The conduction band of Cs2Sn0.5Ti0.5Br6 lies approximately 1.82 eV above its valence band.

How wide is the forbidden gap in TlBr? It's about 2.68 eV.